The energy gap is 2.22 eV for Hg3Se2Br2 and 0.37 eV for Nb3Br8.